Values from experiment

CaPd5 (P6/mmm) by measurement -> unit cell a = 5.15 Å, c = 4.22 Å, 16.2 Å³ per atom